Eg(Li3AlN2) = 4.4 eV.

Nb2N is a metal, with no band gap.

CaSnN2's band gap is 2.3 eV.

Another example is NiC2(SN)2, with a band gap of 2.5 eV.

Mo2N is a metal, with no band gap.

Another example is SrTaO2N, with a band gap of about 2.1 eV.